It takes 2.49 eV to lift an electron across the bandgap of Cu2BaGeS4. For AlGe2, the bandgap is zero. Ag2GeTe3 is characterized by a bandgap of around 0.25 eV. GeO2 (rutile) has a 4.68 eV bandgap. LiLa3GeS7 (E_g = 3.02 eV) is a wide-gap material. GeHfIr is metallic, so its bandgap is 0 eV.